Reported measurements

| composition | value [A], experimental |
|---|---|
| FeSe (P4/nmm, powder, 773 K): Lattice constant c at 773 K of the NiAs-type P63/mmc phase (Fe0.96Se) that forms on heating tetragonal FeSe | 5.9627 |
| CeO2 (Fm-3m): La-O nearest-neighbour bond length in CeO2 with 15% of the Ce replaced by La | 2.468 |
| MgTa2O6 (P42/mnm, powder, 295 K): Metal-oxygen bond length to O1 at the shared Mg/Co site (average over Mg and Co) with 30% of Mg replaced by Co, at 295 K | 2.078 |
| Ni (Fm-3m): Nearest-neighbour bond length around Fe minus that around Ni in fcc Ni with 10 to 50 at.% Fe (positive means longer around Fe); lower end of the reported range of 0.01 to 0.02 Å | 0.01 |
| TiO2 (Pnma, (Pnma setting): Lattice constant c (Pnma setting) of cotunnite-type TiO2 compressed to 42 GPa; the value at that pressure, not a change | 5.944 |
| NiO (R-3m, powder): Cubic (rock-salt cell) lattice constant of NiO with 5% of the cations Nb; a contraction of 0.0005 A from 4.1762 A in undoped NiO | 4.1757 |
| Fe2O3 (R-3c): Hexagonal lattice constant a of hematite at a hydrostatic pressure of 9.5 GPa, down from 5.0354 A at ambient pressure | 4.9702 |
| RuO2 (P42/mnm): Lattice constant a of rutile RuO2 under a quasi-hydrostatic pressure of 1.0 GPa at room temperature (the value itself, not a change) | 4.4813 |
| Bi2Te2S (R-3m, polycrystal): In-plane lattice constant of the sqrt7 x sqrt7 supercell (sqrt7 times the simple cell's a) of iodine-doped tetradymite Bi2(Te1.857S1.142)1-xIx at nominal x = 0.02, against 11.2198 A undoped | 11.213 |
| SrFe2Se2O (Pmmn, powder, 10 K): Fe-S bond length between spin ladders (along c) at 10 K with all Se replaced by S (SrFe2S2O); the same Fe-Se bond in SrFe2Se2O is 2.446 A | 2.33 |
| LaNbO4 (C2/c): Length of the unique (twofold) monoclinic axis at 3.26 GPa hydrostatic pressure, down from 11.5227 A at room pressure | 11.365 |
| ZrSi2 (Cmcm, film): Average Zr-Si bond length (ten nearest Si, ±0.01 Å) in a Ti-free C49 ZrSi2 film, the reference for Ti substitution; it falls to 2.74 Å when 80% of the Zr is replaced by Ti | 2.8 |